Experimental results

Fe (Im-3m, polycrystal): Dilute-limit enthalpy of solution of Re in ferromagnetic bcc Fe, per Re atom (negative = exothermic), derived from the Re-Re pair energy in Mössbauer spectra of arc-melted alloys; uncertainty 0.13 eV | measured | value -0.22 eV/atom
Fe (Im-3m): Enthalpy of solution of Pt in bcc iron in the dilute limit, per Pt atom (negative means dissolving is exothermic; uncertainty 0.16 eV), derived from the Pt-Pt binding energy measured by Mössbauer spectroscopy and extrapolated to zero Pt content | measured | value -0.62 eV/atom